TmAgGe (P-62m, by magnetisation, resistance and heat capacity, on a single crystal) by measurement -> Néel temperature 4.15 K
La2NiO4 (Cmce, roughly, in a field of 1 T, by SQUID magnetometry, on a single crystal) by measurement -> Néel temperature 320 K
HoCr2Si2 (I4/mmm, of the Cr moments, for Cr) by measurement -> Néel temperature 718 K
YbAs (Fm-3m) by measurement -> Néel temperature 0.5 K
CoH4(ClO)2 (C2/m) by measurement -> Néel temperature 17.2 K
Y(MnSi)2 (I4/mmm) by measurement -> Néel temperature 510 K
SmFeO3 (Pnma, roughly, of the Fe moments, from the magnetic susceptibility, on a single crystal, for Fe) by measurement -> Néel temperature 675 K
NdCuSn (P63mc, roughly, by neutron diffraction, on a powder) by measurement -> Néel temperature 10 K